Values from experiment

Zr0.9Eu0.1O1.95 (P42/nmc, doped, tetragonal) | measured | unit cell a = 3.608 Å, c = 5.194 Å